For VBe12, the band gap is zero.

V3B2 is a metallic conductor, and has no band gap.

The accepted value for the band gap of V6O13 is 0.12 eV.

How wide is the band gap in LiMgVO4? It's approximately 3.43 eV.